Ga₂GeSnSe₆'s band gap is 1.98 eV. HfGe is a metal, with no band gap. Take the band gap of Mg2Ge0.6Si0.4 to be 0.75 eV. MgGeP₂ has a 2.0 eV band gap.